Some typical values of the band gap are 1.05 eV for CuCd2InSe4, 2.01 eV for CsCdTmTe3, 2.48 eV for Cd2NF, 0.26 eV for cadmium tin arsenide, 2.5 eV for EuCdGeS4 and 2.8 eV for ZnCd3O4.